| Compound | Eg (eV) |
|---|---|
| BaLa2ZnO5 | 4.7 |
| Sr0.98Ba0.02SnO3 | 3.97 |
| BaMnSnS4 | 1.9 |
| Ba2CaWO6 | 3.6 |
| BaMo6Se8 | 0 |
| BaAl2S4 | 4.1 |